Experimental results

formula, source, birefringence
"MoS2 (P63/mmc, at 1550 nm, layered, uniaxial, optically negative)", measured, 1.34